Some typical values of the band gap are 1.0 eV for LaSbSe2O, 1.6 eV for LaYbS3, 2.6 eV for CdLa2S4 and 0 eV for LaNiC2.